Table 7. Energy gap of some solids
Material	$E_g$ (eV)
Li2MnSnSe4	2.03
LiBa2InS4	3.05
Li2ZnGeSe4	2.5
LiZnN	1.98
Li3InP2	1.99
Li2SrSiS4	3.94
LiGaO2	5.6
Li3TaO4	4.65
Li3Sb (hexagonal)	1.0
LiCaAlF6	12.65